Table 4. Bandgap of some solids
Material	E_g (eV)
C₁₀H₈	5.0
YNiBC	0
YB₂C₂	0
Li₂CO₃	7.5